Band gap
- Cu₆GeWSe₈: 1.59 eV
- GeI₂: 2.59 eV
- KLaGeS₄: 3.4 eV
- Ge0.914Sn0.086: 0.59 eV
- Cr₂Ge₂Te₆: 0.6 eV
- Mg2Ge0.2Si0.8: 0.79 eV